Bandgap
- BaGa₂Sb₂: 0.35 eV
- Ga1.4In0.6O3: 3.98 eV
- Ga₅V₂: 0 eV
- gallium telluride: 1.66 eV
- GaP0.8As0.2: 2.2 eV
- gallium iodate (Ga(IO₃)₃): 3.94 eV
- In1.2Ga0.8HgSe4: 1.79 eV
- CsGaS₃: 2.78 eV
- Cu0.645Ga0.615Ge0.38S2: 2.28 eV
- Al0.25Ga0.25In0.5P: 2.25 eV